Reported measurements

Experiments find that LaBr3 (P63/m, from the absorption and Stokes shift) has a Ce3+ emission energy of 3.53 eV.
Experiments find that Lu2Si2O7 (C2/m, as the absorption less the Stokes shift) has a Ce3+ emission energy of 3.25 eV.
Experiments find that LaScO3 (Pnma, from the absorption and Stokes shift) has a Ce3+ emission energy of 3.05 eV.
Experiments find that LaP3O9 (C2221, from the absorption and Stokes shift) has a Ce3+ emission energy of 4.07 eV.